Take the energy gap of ZnV₂O₆ to be around 2.09 eV.

Zn0.9Ge0.9Ga0.2N2 is known to have an energy gap of approximately 3.05 eV.